formula & method & ordered moment [μB] \\
\hline
FeF2 (P42/mnm, rutile, for Fe) & experiment & 3.93 \\
Nd2(Zn2Ge)3 (P-62m, at 1.5 K, by neutron diffraction, for Nd) & experiment & 2.2 \\
Co(SbO2)2 (P42/mbc, powder, for Co) & experiment & 3.73 \\
KCo2Se2 (I4/mmm, powder, for Co) & experiment & 0.6 \\
Sr2MnGaO5.5 (P4/mmm, for Mn) & experiment & 2.1 \\
CuSO4 (Pnma, powder, for Cu) & experiment & 1 \\
ErCuSi (P63/mmc, powder, for Er) & experiment & 9.1 \\
Gd3Co0.5Ni1.5 (C2/m, for Gd, 5 K) & experiment & 7.18 \\
CeP (Fm-3m, at a low temperature, for Ce) & experiment & 0.8 \\
CoV2O6 (C2/m, powder, for Co, 4 K) & experiment & 4.77 \\
KFeS2 (C2/c, for Fe) & experiment & 2.43 \\
Sr3Fe2(ClO2)2 (I4/mmm, for Fe) & experiment & 2.82 \\
NdAgSb2 (P4/nmm, powder, for Nd, 1.4 K) & experiment & 2.26 \\
YFe3 (R-3m, polycrystal, for Fe, 2 K) & experiment & 1.77 \\
LaCrSb3 (Pbcm, for Cr, 10 K) & experiment & 1.91 \\
USiPd (Pnma, at 3.5 K, by neutron diffraction, on a powder, for U) & experiment & 1.4 \\